Bandgap
- UCoGa: 0 eV
- LaCoPO: 0 eV
- Ca₃Co₄Sn₁₃: 0 eV
- La₂CoIrO₆: 0.26 eV
- Co₂Ge₃Te₃: 0.77 eV
- CoGa₃: 0 eV